For LiLu(MoO₄)₂, $E_g$ = 3.58 eV.

Li₂NiSn₃S₈ has a band gap of 1.35 eV.

LiMgBi ($E_g$ = 0.4 eV) is a narrow-gap material.

Take the band gap of Li₂ZrTeO₆ to be 4.06 eV.